What is the bandgap of Nb3B2? It has none, as it is a metal. With a bandgap of 3.8 eV, Ba5Nb4O15 is a wide-gap material. GaNb4Se8 exhibits a bandgap of 0.12 eV. Co2Nb is a metal ($E_g$ = 0 eV). NbN0.8 is a metallic conductor, and has no bandgap. BBN is a wide-gap material with a bandgap of 3.3 eV.